Pb0.9Cd0.1I2 is known to have a band gap of approximately 2.4 eV.

Zn0.33Cd0.67Se exhibits a band gap of 1.99 eV.

CdGa₄Sb₄Te is characterized by a band gap of 0.8 eV.

Tl₂CdGeSe₄ (Eg = 1.71 eV) is a semiconductor.

The valence and conduction bands of CdSiP₂ are separated by 2.2 eV.

Zn0.05Cd0.95S exhibits a band gap of 2.48 eV.